| Crystal | $E_g$ (eV) |
|---|---|
| Cu2.03Zn1.04Ge0.66Si0.31Se4 | 1.47 |
| LiZnPS4 | 3.38 |
| ZnBi2O6 | 1.8 |
| Na2ZnSn2S6 | 2.71 |
| LaZn11 | 0 |
| CeZn3P3 | 0.37 |
| Ba2ZnTeO6 | 3.52 |
| Cu1.92Zn0.98Ge0.18Si0.85Se4 | 1.95 |
| BaSrZnWO6 | 3.5 |
| NaLiZnS2 | 3.41 |